Reported measurements

When ZnSO4 (Pnma) is measured, the unit cell is a = 8.604 Å, b = 6.746 Å, c = 4.774 Å.

When LiGaO2 (R-3m, powder) is measured, the unit cell is a = 2.911 Å, c = 14.466 Å.

When CeSi1.2Ge0.8 (I41/amd) is measured, the unit cell is a = 4.229 Å, c = 13.86 Å.

When YBO3 (Cmcm) is measured, the unit cell is a = 11.335 Å, b = 6.544 Å, c = 8.81 Å, 10.89 Å³ per atom.

Researchers measured Cu3Sn (Pmmn) and found that its unit cell is a = 4.32 Å, b = 5.49 Å, c = 4.74 Å, 14.05 Å³ per atom.

When Rb6NaU3Si4O20F (Pnnm, 296 K) is measured, the unit cell is a = 11.143 Å, b = 13.515 Å, c = 7.887 Å, 16.97 Å³ per atom.

When NbSe2 (P63/mmc, doped, hexagonal layered, 300 K) is measured, the unit cell is a = 3.443 Å, c = 12.547 Å.

Researchers measured Co4N (Pm-3m, film) and found that its unit cell is a = 3.69 Å.

Researchers measured CeMoClO4 (Pc, 297 K) and found that its unit cell is 15.71 Å³ per atom.

When Sr2ZnReO6 (I4/m) is measured, the unit cell is a = 5.579 Å, c = 8.005 Å.

When Li2CO3 (C2/c, powder, 4 K) is measured, the unit cell is a = 8.345 Å, b = 4.975 Å, c = 6.16 Å.

Researchers measured Li10Ge(PS6)2 (P42/nmc, 298 K) and found that its unit cell is a = 8.719 Å, c = 12.639 Å.